For ZnFe₂O₄, the bandgap is about 1.9 eV. TiO₂ (rutile) possesses a bandgap of approximately 3.0 eV. The accepted value for the bandgap of YbV₂BiO₈ is around 2.6 eV. Take the bandgap of CsMg0.25W1.75O6 to be 3.5 eV. Tb₄O₄Se₃ has a bandgap of 1.38 eV. For Tl₂O₃, the bandgap is 1.4 eV.